Consider In2Cu0.9AgTe4, which has a forbidden gap of 0.89 eV.

How wide is the forbidden gap in Zn₃Ga₂Te₆? It's 1.53 eV.

The accepted value for the forbidden gap of Bi2Te1.584S1.416 is approximately 0.2 eV.

SnSe0.8Te0.2 exhibits a forbidden gap of around 0.6 eV.

The accepted value for the forbidden gap of Sr₂CdTeO₆ is 3.8 eV.

Cs₂TeI₆ possesses a forbidden gap of approximately 1.5 eV.